| formula | value [meV], measured |
|---|---|
| GaP (F-43m, film, 30 K): Fall in the band-edge photoluminescence peak energy of GaP1-xNx when the fraction x of P replaced by N rises from 0.007 to 0.023, at 30 K and ambient pressure (positive means the peak is lower with more N) | 160 |
| Zr2Co (I4/mcm, polycrystal): Energy of the low-lying optical phonon, as the main Einstein term fitted to the measured lattice heat capacity, in Zr2Co with 40% of the Co replaced by Ni (8.74 meV without Ni) | 8.29 |
| In2O3 (Ia-3): Rise of the dipole-allowed optical absorption onset over that of pure In2O3 when 8% of the In is replaced by Ga (positive is a blueshift) | 110 |
| Sr3Ir2O7 (Ccce, film, 295 K): Room-temperature optical gap (the value itself, not a shift) of a film under biaxial, not uniaxial, tensile epitaxial strain of +0.23% in the IrO2 planes (positive is tensile); approximate, extrapolated from absorption above 0.2 eV, with no unstrained sample measured alongside | 60 |